| Compound | Band-gap energy (eV) |
|---|---|
| iron pyroborate | 3.6 |
| zinc oxide | 3.35 |
| Sr4Sc2O6Ni2P2 | 0 |
| Sr2ScO3CuS | 3.17 |